| Crystal | E_g (eV) |
|---|---|
| Cu3TbS3 | 1.62 |
| Cu6PS5Cl | 2.22 |
| Ba3In2Cu2S2O5 | 1.77 |
| Cu2BaSnS4 | 1.95 |
| Ag3CuS2 | 1.05 |
| copper magnesium tin sulfide (Cu2MgSnS4) | 1.6 |